Cs2SnCl5.6Br0.4 is characterized by a forbidden gap of 3.87 eV. Take the forbidden gap of NiCl2 to be 4.7 eV. What is the forbidden gap of CoCl2? It is about 3.35 eV. Te3Cl2 is characterized by a forbidden gap of 1.52 eV. NH4Zn2BO3Cl2 possesses a forbidden gap of around 6.53 eV. CaCl2 ($E_g$ = 10.5 eV) is an insulator.